NaInS0.5Se1.5
Band-gap energy: 2.48 eV

MnPSe3
Band-gap energy: 2.27 eV

RbH3(SeO3)2
Band-gap energy: 4.84 eV

Ba2BiInSe5
Band-gap energy: 1.4 eV